Reported measurements

Experiment gives C5H4NO (C2/c, 294 K) a unit cell of 9.30 Å³ per atom.
Experiment gives SrNi2P2O8 (P-1) a unit cell of 11.50 Å³ per atom.
Experiments find that C5H4ON4 (P21/c, 123 K) has a unit cell of 9.87 Å³ per atom.
Experiment gives Mn2FeO4 (I41/amd, 10 K) a unit cell of a = 5.894 Å, c = 8.886 Å.